Table 2. Forbidden gap of some solids
Material	$E_g$ (eV)
GaPt	0
Gd₂SeO₂	3.6
Gd₃WO₆Cl₃	3.65
Y₂GdSbO₇	2.44